Cs2Sn2Br3I3 is characterized by a band gap of 1.56 eV.

Cs2PbI2Cl2 possesses a band gap of 3.04 eV.

What is the band gap of Cs2NaYI6? It is 3.65 eV.

What is the band gap of Hg3S2I2? It is 2.25 eV.

BiI3 is characterized by a band gap of approximately 1.7 eV.

Cs2SnI0.43Cl5.57 (Eg = 3.32 eV) is a wide-gap material.

The conduction band of NaI lies 5.9 eV above its valence band.

AgIO3 has a band gap of 3.4 eV.

Another example is SbSI, with a band gap of about 1.84 eV.

With a band gap of approximately 1.2 eV, RhI3 is a semiconductor.